Sr₂CdGe₂OS₆'s band gap is 3.13 eV. BaY₂NiO₅ has a 2.3 eV band gap. LaORuP is a metal, with no band gap. Bi₂O₃ (α) (E_g = 2.85 eV) is a semiconductor. It takes around 8.43 eV to lift an electron across the band gap of KBe₂BO₃F₂. Another example is Fe(IO₃)₃, with a band gap of 2.1 eV.